Another example is NH4Be2BO3F2, with a bandgap of approximately 8.12 eV.

ReBe22 has no bandgap: it is a metal.

The accepted value for the bandgap of Zn0.59Be0.41Se is 3.64 eV.

Take the bandgap of Be0.6Zn0.4O to be 5.01 eV.